Table 7. Gap of some solids
Material	E_g (eV)
Ba4Ge3S9Cl2	2.91
CsPbBr0.9Cl2.1	2.72
lanthanum chloride (LaCl3)	7.0
NaBi3O4Cl2	3.04
KZn2BO3Cl2	6.39
CuAlBr3Cl	4.39
Cs2In2Cl6	3.0
cobalt digermanide	0
Co0.3333TiS2	0
Ba2CoWO6	2.46